Table 4. Band gap of some solids
Material	E_g (eV)
vanadium sesquioxide (V₂O₃)	0.6
CaFeSeO (Pnma)	1.83
ScNb(PbO₃)₂	3.2
strontium nickel tungstate	3.17
Ag₂BiO₃	1.25
BiCuSO	1.07